[measured] SrNi2Ge2 (I4/mmm, ceramic, ThCr2Si2-type body-centered tetragonal, calorimetric): Debye temperature = 274 K
[measured] TiCoSb (F-43m, half-Heusler, elastic): Debye temperature = 417 K
[measured] YCu2Bi2Se2O4 (I4/mmm, from the low-temperature heat capacity, on a polycrystal): Debye temperature = 239 K
[measured] Nb3Mo (Im-3m, calorimetric): Debye temperature = 305 K
[measured] Sn0.825In0.175Te (Fm-3m, calorimetric): Debye temperature = 186 K
[measured] H2 (P63/mmc, calorimetric): Debye temperature = 122 K
[measured] ZrNi2Ga (Fm-3m, cubic L2_1 Heusler, calorimetric): Debye temperature = 300 K
[measured] TiSi2 (Fddd, elastic): Debye temperature = 727 K